- MnGe (P212121, powder, orthorhombically distorted B20, 2 K): unit cell (experimental) a = 4.778 Å, b = 4.782 Å, c = 4.785 Å
- Cs2LiAsO4 (Cmc21): unit cell (experimental) a = 5.964 Å, b = 12.234 Å, c = 8.197 Å, 18.69 Å³ per atom
- SiOs (P213): unit cell (experimental) a = 4.731 Å
- Mo3S4 (R-3): unit cell (experimental) a = 9.2 Å, c = 10.88 Å, 18.99 Å³ per atom
- Tb (P63/mmc): unit cell (experimental) a = 3.601 Å, c = 5.694 Å
- PdPb0.94O2 (Imma, 295 K): unit cell (experimental) a = 5.451 Å
- SrCu4Sn2 (I4/mcm): unit cell (experimental) a = 8.176 Å, c = 7.799 Å
- KTaO3 (Pm-3m): unit cell (experimental) a = 3.984 Å
- Ba3In2Cu2S1.5Se0.5O5 (I4/mmm): unit cell (experimental) a = 4.196 Å
- CuIn0.6Ga0.4S0.8Se1.2 (I-42d): unit cell (experimental) a = 5.65 Å, c = 11.2 Å
- CdF2 (Fm-3m): unit cell (experimental) a = 5.388 Å, 13.03 Å³ per atom
- EuNi2P2 (I4/mmm): unit cell (experimental) a = 3.938 Å, c = 9.469 Å
- CeP2H2O6 (P-3m1, 293 K): unit cell (experimental) a = 5.686 Å, c = 5.61 Å, 14.28 Å³ per atom
- LuV2Al20 (Fd-3m, powder, CeCr2Al20-type cubic, 300 K): unit cell (experimental) a = 14.508 Å
- Al5C3N (P63mc): unit cell (experimental) a = 3.28 Å, c = 21.55 Å, 11.15 Å³ per atom
- VZn2BiO6 (P-1, powder): unit cell (experimental) b = 6.883 Å
- LaZn0.6Sb2 (P4/nmm): unit cell (experimental) a = 4.39 Å, c = 10.508 Å
- NaY(WO4)2 (I41/a): unit cell (experimental) a = 5.205 Å, c = 11.251 Å
- H4C6BrClO (P21/c, 150 K): unit cell (experimental) 13.05 Å³ per atom
- Fe3(PO4)2 (P21/c, powder, 10.1 K): unit cell (experimental) a = 6.01 Å, b = 4.773 Å, c = 10.405 Å
- MnSe (P-3m1, film, 1 layer): unit cell (experimental) a = 4.3 Å
- Ta2Sn2O7 (Fd-3m): unit cell (experimental) a = 10.47 Å, 13.04 Å³ per atom
- C6H7O3F (P21, 150 K): unit cell (experimental) 8.91 Å³ per atom
- V3H18C5Se6N2O21 (P1, 100 K): unit cell (experimental) 10.78 Å³ per atom